Forbidden gap
- ZnAl₂S₄: 3.42 eV
- CdGa₂S₄: 3.44 eV
- Pb0.8Sn0.2S: 1.22 eV
- Li₂Mg₂Ge₂S₆: 3.18 eV
- EuZrS₃: 1.09 eV
- Tl₃SbS₃: 1.8 eV
- Nd₄InSbS₉: 2.12 eV
- Sn₃Se₅S: 1.41 eV
- SrZnGeS₄: 3.63 eV
- Tl₂GeS₃: 2.3 eV